Li2TiTeO6 is characterized by an energy gap of 3.67 eV.

With an energy gap of about 0.11 eV, Li2RuO3 is a narrow-gap material.

Li2Pd3B has no energy gap: it is a metal.

Li4CdSn2S7 is known to have an energy gap of approximately 2.59 eV.

With an energy gap of around 10.1 eV, Li2B4O7 is an insulator.

LiGaS2 has a 4.15 eV energy gap.